## TaNO (P21/c, powder): X-ray density of gamma-TaON (C2/m, VO2(B) type) at room temperature, from its measured cell; lower than the 11.02 g/cm3 of P21/c beta-TaON
Measured results
value: 8.756 g/cm3